Band-gap energy
- Co: 0 eV
- CeCoIn5: 0 eV
- CoB: 0 eV
- CoSn3: 0 eV